Cs2TiBr2I4 (E_g = 1.04 eV) is a semiconductor. How wide is the forbidden gap in arsenic triiodide? It's 2.08 eV.